Na₂FeH₄C₅(N₂O)₃ is a semiconductor. Its energy gap is approximately 2.45 eV.

The energy gap in hafnium oxide amounts to 5.8 eV.

Take the energy gap of sodium iridate to be 0.42 eV.

It takes 2.14 eV to lift an electron across the energy gap of lead(II,IV) oxide (Pb₃O₄).